Band-gap energy
- Cd0.9766Zn0.0234Te: 1.51 eV
- Zn3V2TeO10: 2.96 eV
- Cd0.9716Zn0.0284Te: 1.53 eV
- ZnDy2S4: 3.1 eV